Values from experiment

## LaRu2 (Fd-3m, roughly)
Lab-measured results
Sommerfeld coefficient: 42 mJ/(mol K²)

## Mo5SiB2 (I4/mcm, from the heat capacity)
Lab-measured results
Sommerfeld coefficient: 17 mJ/(mol K²)

## BaPt4Ge12 (Im-3, at a low temperature, from the heat capacity, on a polycrystal)
Lab-measured results
Sommerfeld coefficient: 42 mJ/(mol K²)

## CeSi2 (I41/amd, roughly, by heat capacity measurements)
Lab-measured results
Sommerfeld coefficient: 100 mJ/(mol K²)

## V3Ge (Pm-3n, by relaxation calorimetry, on a polycrystal)
Lab-measured results
Sommerfeld coefficient: 32 mJ/(mol K²)

## UCoAl (P-62m, in the paramagnetic ground state, at 0.45 K, by relaxation calorimetry, on a single crystal)
Lab-measured results
Sommerfeld coefficient: 75 mJ/(mol K²)

## Rb (Im-3m, roughly, from the heat capacity)
Lab-measured results
Sommerfeld coefficient: 2.4 mJ/(mol K²)

## YNiGe3 (Cmmm, from the heat capacity, on a single crystal)
Lab-measured results
Sommerfeld coefficient: 3.6 mJ/(mol K²)

## UB4 (P4/mbm)
Lab-measured results
Sommerfeld coefficient: 25 mJ/(mol K²)

## LaRhGe3 (I4mm, by heat capacity, on a single crystal)
Lab-measured results
Sommerfeld coefficient: 4.9 mJ/(mol K²)